Nd3WO6Cl3 is a wide-gap material whose band gap is around 3.66 eV.

The accepted value for the band gap of Nd2Sn2O7 is 3.5 eV.